Energy gap
- H4Pb3C4Br4O4: 3.71 eV
- C10H8: 5.0 eV
- C22H14 (P-1): 1.78 eV
- C16H22Br6F2N2Sn: 2.58 eV
- MoH2Te2O8: 3.39 eV
- KH3(SeO3)2: 4.88 eV